AgIn5Te8 (alloy)
Band gap: 0.99 eV

InHg
Band gap: 0 eV